formula	band gap (experimental) [eV]
InGaP2 (F-43m, 295 K)	1.9
SnGe7 (Fd-3m, micro-photoluminescence peak of the direct band-edge emission, 295 K)	0.4
Al0.38Ga0.62As (P63mc, photoluminescence peak, 2 K)	1.8
BN (P63/mmc, hexagonal layered, photocurrent excitation spectroscopy, 300 K)	6.0
SnS (Pnma, nanostructure, diffuse reflectance)	1.2
LiCaAlF6 (P-31c, synchrotron VUV reflection and luminescence excitation spectra)	12.7
Mn(BiTe2)2 (R-3m, infrared interband onset, 30 K)	0.2
Sc2O3 (Ia-3)	6.3
Pb0.9Cd0.1I2 (P63mc, 4-layer polytype, room-temperature absorption)	2.4
ZnO (P63mc, nanostructure, UV-vis absorption, 295 K)	3.2
Mg2Sn (Fm-3m, an indirect gap, extrapolated to 0 K)	0.3
SrTiO3 (Pm-3m, nanostructure, diffuse reflectance)	3.2
LuPrV2O8 (I41/amd, diffuse reflectance)	3.2
InSe (R3m, few layer, layered, photocurrent spectroscopy, 300 K)	1.3
OsSb2 (Pnnm, powder, diffuse reflectance, 298 K)	0.2
GeS0.25Se0.75 (Pnma, diffuse reflectance)	1.3
Sb2Te3 (R-3m, film, tetradymite-type layered, STS dI/dV, 4.8 K)	0.3
GaN (P63mc, film, wurtzite, optical reflectance)	3.4
MnPS3 (C2/m)	3.0
CuInS1.7Se0.3 (I-42d, nanostructure, absorption edge of a dispersion in toluene)	1.4
Si (Ia-3, far-infrared transmission)	0.03
ZnIn2S4 (P63mc, powder, hexagonal layered, UV-Vis diffuse reflectance)	2.3
BaFe1.79Se3 (Pnma, Arrhenius fit of resistivity)	0.3
CsHfCuS3 (Cmcm, powder, diffuse reflectance)	1.7
BaCuSeF (P4/nmm, optical measurement)	3.0
RbH (Fm-3m, powder, optical transmission)	4.9
ZnSnO3 (R-3, powder, optical absorption)	3.7
ZnCN2 (I-42d, indirect gap)	4.3
HfO2 (P21/c, film, optical transmission)	6.1
MgBi2O6 (P42/mnm, powder, optical band gap)	1.8
SrHfO3 (Pnma, film, spectroscopic ellipsometry)	6.1
CuGaTe2 (I-42d, film, optical absorption edge from transmittance and reflectance)	1.3